| Compound | Band gap (eV) |
|---|---|
| Cs2AgBr2I | 3.53 |
| ZnAg | 0 |